| Material | $E_g$ (eV) |
|---|---|
| CuTe2Br | 1.2 |
| MoH2Te2O8 | 3.39 |
| K2TeBr6 | 2.17 |
| Cs2TeBr4I2 | 1.73 |